Band gap
- Ca2CdTeO6: 3.9 eV
- Sb1.97Cr0.03Te3: 0.17 eV
- PbSe0.5Te0.5: 0.3 eV
- CuTeI: 1.4 eV
- Ba3Ge2O4Te3: 2.08 eV
- PbTe0.45Se0.35S0.2: 0.34 eV